Gap
- LTB: 10.1 eV
- Li2MnO3: 2.17 eV
- lithium nitride: 2.2 eV
- Cu3LiSn2O6: 2.2 eV
- Li2ZrTeO6: 4.06 eV
- Li2MnSn3S8: 1.28 eV